Ba2YGaTe5
Forbidden gap: 1.08 eV

Cu3GdS3
Forbidden gap: 1.62 eV